Measured properties

La3Ga5SiO14 (P321, in the basal plane, 300 K) | lab-measured | thermal conductivity 1.3 W/(m K)